Ca3Ge13Rh4 is a metal (Eg = 0 eV). How wide is the band gap in Ca0.98Mg0.02TiO3? It's about 3.44 eV.